How wide is the band gap in thallium monobromide? It's around 2.68 eV.

AgTlS₂'s band gap is around 1.1 eV.

Tl₂Mo₆Se₆ is a metal, with no band gap.

Thallium(I) iodide ($E_g$ = 2.8 eV) is a semiconductor.

TlPb₂Br₃I₂ exhibits a band gap of around 2.53 eV.

The band gap of InTl is 0 eV, as it is metallic.